Band gap
- BaAlBO3F2: 7.52 eV
- Na2Ta4O11: 4.3 eV
- NiNb2O6: 2.2 eV
- OsNb: 0 eV
- Be5Os: 0 eV
- Ca2Os2O7: 0.24 eV
- HfOs2: 0 eV
- Sb2Os: 0.2 eV
- IrOsY: 0 eV
- NdOs4Sb12: 0 eV